Eg(CuInSnSe4) = 0.71 eV.

The band gap in InCuSnS4 amounts to about 1.52 eV.

With a band gap of about 1.8 eV, InTlSnS4 is a semiconductor.

LiInTe2 is a semiconductor with a band gap of 1.5 eV.